Values from experiment

## Ti5.024Si2.504Al0.472 (P63/mcm)
Experimental results
unit cell: a = 7.496 Å, c = 5.174 Å

## Zn2TiO4 (Fd-3m)
Experimental results
unit cell: a = 8.469 Å

## C7H2S6 (P-1, 292 K)
Experimental results
unit cell: 15.67 Å³ per atom

## H5C5NO2 (C2/c, 173 K)
Experimental results
unit cell: 9.84 Å³ per atom

## CuInSe2 (I-42d, chalcopyrite, 300 K)
Experimental results
unit cell: a = 5.783 Å, c = 11.618 Å

## ZrCrW (Fd-3m)
Experimental results
unit cell: a = 7.4 Å

## PtP2 (Pa-3)
Experimental results
unit cell: a = 5.696 Å

## La3In4Ge (I4/mcm)
Experimental results
unit cell: a = 8.517 Å, c = 11.902 Å

## Ni (Fm-3m, face-centered cubic, 300 K)
Experimental results
unit cell: a = 3.524 Å

## Ce(NiGe)2 (I4/mmm, polycrystal, 295 K)
Experimental results
unit cell: a = 4.15 Å, c = 9.854 Å

## Co1.95MnSi1.05 (Fm-3m)
Experimental results
unit cell: a = 5.65 Å

## Ti (P6/mmm)
Experimental results
unit cell: a = 4.598 Å

## K6Zn3Cl10 (Pna21)
Experimental results
unit cell: a = 26.74 Å, b = 12.399 Å, c = 7.252 Å, 31.64 Å³ per atom

## EuZn13 (Fm-3c)
Experimental results
unit cell: a = 12.21 Å, 16.25 Å³ per atom

## AgH3BrN (P21/m, 100 K)
Experimental results
unit cell: 13.75 Å³ per atom

## Ta2GaNi3 (P63/mmc)
Experimental results
unit cell: a = 4.872 Å, c = 7.873 Å

## Sm3SbO3 (C2/m, 293 K)
Experimental results
unit cell: 19.74 Å³ per atom

## CsVO3 (Pbcm)
Experimental results
unit cell: a = 5.393 Å, b = 12.249 Å, c = 5.786 Å, 19.11 Å³ per atom

## Li3As (P63/mmc, powder, 293 K)
Experimental results
unit cell: a = 4.378 Å

## Na2Mg2Si6O15 (Cmce)
Experimental results
unit cell: a = 14.165 Å, b = 17.59 Å, c = 10.205 Å, 12.71 Å³ per atom

## Sc0.9Fe0.1F3 (Pm-3m, cubic ReO3-type)
Experimental results
unit cell: a = 3.994 Å

## Ga3Rh (Cmc21)
Experimental results
unit cell: a = 3.212 Å, b = 9.167 Å, c = 8.458 Å, 15.56 Å³ per atom

## HfRuP (P-62m, powder)
Experimental results
unit cell: a = 6.414 Å, c = 3.753 Å

## YbBO3 (P63/mcm)
Experimental results
unit cell: a = 6.46 Å, c = 8.74 Å, 10.53 Å³ per atom

## Zn2P3H19C5N2O13 (P21, 293 K)
Experimental results
unit cell: 9.31 Å³ per atom

## ThP (Fm-3m)
Experimental results
unit cell: a = 5.818 Å, 24.62 Å³ per atom

## Ag3Au7 (Fm-3m)
Experimental results
unit cell: a = 4.072 Å

## SrCdB2O5 (C2/c, 296 K)
Experimental results
unit cell: 11.88 Å³ per atom

## CuGaSe2 (I-42d)
Experimental results
unit cell: a = 5.6 Å

## KRb2InF6 (I4/m, powder, 270 K)
Experimental results
unit cell: a = 6.421 Å, c = 9.101 Å

## KScS2 (R-3m, 292 K)
Experimental results
unit cell: a = 3.811 Å, c = 21.719 Å, 22.76 Å³ per atom

## KEuS2O9 (P3121, 293 K)
Experimental results
unit cell: a = 6.907 Å, c = 12.78 Å, 13.54 Å³ per atom